Reported measurements

| formula | band gap [eV], measured |
|---|---|
| ZnO (P63mc, powder, photoluminescence, 300 K) | 3.28 |
| Ba3In2Cu2Se2O5 (I4/mmm, powder, diffuse reflectance) | 1.32 |
| Al0.1Ga0.9As (P63mc, photoluminescence peak, 2 K) | 1.57 |
| TbV2BiO8 (I41/amd, diffuse reflectance) | 2.62 |
| Ba3FeS4Cl (Pnma, powder, orthorhombic antiperovskite-like, UV-vis diffuse reflectance, 300 K) | 1.65 |
| Sr(SbO3)2 (P-31m, powder, optical) | 5.0 |
| Pb3P2S8 (P213, powder, cubic acentric Pb3P2S8, UV-Vis diffuse reflectance, 300 K) | 2.4 |
| SrSi2 (P4132, infrared optical conductivity) | 0.04 |
| Ba5Nb4O15 (P-3m1, powder, UV-vis diffuse reflectance) | 3.59 |
| SrNbO2N (I4/mcm, powder, perovskite, UV-vis diffuse reflectance spectroscopy) | 1.8 |
| HgO (Pnma, powder) | 1.9 |
| WSe2 (P63/mmc, monolayer, scanning tunnelling spectroscopy, 5 K) | 2.07 |
| MgB7 (Imma, UV-vis spectroscopy) | 1.9 |
| NpO2 (Fm-3m, film, optical absorption, 295 K) | 2.85 |
| KSmGeSe4 (P21) | 2.2 |
| CuGaO2 (R-3m, powder, optical absorption) | 2.55 |